Q: What unit cell has been measured for CdCO3 (R-3c, powder, calcite structure, 300 K)?
A: a = 4.919 Å, c = 16.289 Å.

Q: What unit cell has been measured for Cd3PCl3 (P-3m1)?
A: a = 7.633 Å, c = 7.133 Å, 25.71 Å³ per atom.